Band-gap energy
- LiB3O5: 7.78 eV
- CuRhO2: 1.9 eV